Ga1.2In0.8O3 has a wider forbidden gap (3.82 eV) than PrO2 (2.0 eV).